The band gap of Cu0.735Ga0.71Ge0.285S2 is approximately 2.11 eV.

What is the band gap of CaPd2Ge2? It has none, as it is a metal.